What is the energy gap of lithium gallium telluride? It is 2.31 eV. Another example is Ba2GaSe4, with an energy gap of 1.63 eV. BGSe (BaGa4Se7) is known to have an energy gap of 2.64 eV. Gallium telluride (GaTe)'s energy gap is approximately 1.66 eV.